The bandgap of K₂EuGeSe₅ (1.84 eV) is narrower than that of Rb₄GeP₄Se₁₂ (2.0 eV).

With a bandgap of around 2.57 eV, PbGeS₃ is a semiconductor.

It takes around 2.04 eV to lift an electron across the bandgap of Cs₂MgGe₃Se₈.

Barium digermanide has a 1.0 eV bandgap.

E_g(SrGeO₃ (Pm-3m)) = 2.7 eV.